Cu2BaSnSe4 possesses a band gap of around 1.72 eV.

Cu2ZnSn0.1Ge0.9S4 is a semiconductor whose band gap is approximately 2.2 eV.